Another example is Cs₂SnI₂Cl₂, with a bandgap of 2.62 eV. The accepted value for the bandgap of CsZr0.5W1.5O6 is 3.5 eV. The bandgap in CsSnCl₃ amounts to approximately 2.8 eV. It takes around 2.41 eV to lift an electron across the bandgap of CsZnYSe₃.